The band gap is 0.58 eV for Ag3AuTe2 and 1.83 eV for Rb2Ag2GeSe4.